| Compound | E_g (eV) |
|---|---|
| Ca3Cu2O4Cl2 | 1.4 |
| La3Se4Cl | 1.75 |